Laboratory data

In2O3 (Ia-3, film, optical transmission) by measurement -> optical gap 3.72 eV
Li4WO5 (P-1, powder, absorption onset in UV-Vis diffuse reflectance) by measurement -> optical gap 4.12 eV
CdO (Fm-3m, film, optical absorption) by measurement -> optical gap 2.37 eV
Cs(SbS2)2 (P-1, at an unstated temperature) by measurement -> optical gap 2.05 eV
CsTl0.84Cl3 (Fm-3m, optical transmission) by measurement -> optical gap 2.5 eV
Cd0.97Lu0.03O (Fm-3m, film, UV-VIS absorption) by measurement -> optical gap 2.34 eV
SbF3 (Ama2, UV-vis-NIR absorption edge) by measurement -> optical gap 4.3 eV
Rb3Na(MoO4)2 (P-3m1, UV-vis-NIR diffuse reflectance edge) by measurement -> optical gap 4.84 eV
Rb2SnBr3Cl3 (Fm-3m, diffuse reflectance) by measurement -> optical gap 3.14 eV
KThCuS3 (Cmcm, at an unstated temperature, by optical spectroscopy) by measurement -> optical gap 2.95 eV
Cs3Sb2Br9 (P-3m1, powder, layered vacancy-ordered perovskite, UV-vis reflectance) by measurement -> optical gap 2.31 eV
YH3 (P-3c1, film, fit of optical transmission edge) by measurement -> optical gap 2.66 eV
GaS (P63/mmc, few layer, 2 layers, hexagonal layered, UV-visible absorption spectroscopy) by measurement -> optical gap 3.02 eV
WS1.54Se0.48 (P-6m2, 1 layer, optical absorption edge) by measurement -> optical gap 1.79 eV
PtSe2 (P-3m1, few layer, 2 layers, 1T, spectroscopic ellipsometry, 300 K) by measurement -> optical gap 0.75 eV
Sn0.952Al0.048O2 (P42/mnm, nanostructure, UV-vis absorption) by measurement -> optical gap 4.46 eV
SrAl2O4 (P21, onset of fundamental absorption in VUV spectra) by measurement -> optical gap 6.5 eV
WS2 (P63/mmc, nanostructure, 1 layer, photoluminescence) by measurement -> optical gap 2.01 eV
Y2O3 (Ia-3, film, cubic bixbyite, optical transmission and reflection) by measurement -> optical gap 5.6 eV
In1.8Sn0.2O3 (Ia-3, doped, cubic bixbyite, optical absorption) by measurement -> optical gap 4.49 eV
Bi3ClO4 (C2/c, at an unstated temperature, on a powder) by measurement -> optical gap 2.79 eV
CuGaO2 (R-3m, film, delafossite, UV-Vis transmission) by measurement -> optical gap 3.27 eV
CsGaSe3 (P21/c, at an unstated temperature, by diffuse reflectance, on a powder) by measurement -> optical gap 2.17 eV
Ba0.95La0.05SnO3 (Pm-3m, doped, cubic perovskite, UV-visible-NIR transmittance) by measurement -> optical gap 4.1 eV